Energy gap
- BaFe2(PO4)2: 1.5 eV
- Ta7Fe3B8: 0 eV
- GeFe2O4: 2.3 eV
- FePS: 0.25 eV